How wide is the gap in NaSbO3? It's 3.6 eV.

Another example is Na2GeSe3, with a gap of around 2.6 eV.